Another example is silver aluminium oxide (AgAlO2), with a band gap of about 2.95 eV.

Take the band gap of calcium aluminum silicon nitride to be 4.91 eV.

Copper aluminum ditelluride (CuAlTe2) is a semiconductor whose band gap is around 2.06 eV.

With a band gap of 3.72 eV, aluminum hydride (AlH3) is a wide-gap material.

URuAl has a band gap of 0 eV. It is a metal.

The band gap of Al2Y is 0 eV, as it is metallic.

For SrAlGe, the band gap is zero.

For CePd2Al, the band gap is zero.

Ti4AlN3 has a band gap of 0 eV. It is a metal.

(Al0.11Ga0.89)2O3 exhibits a band gap of 4.88 eV.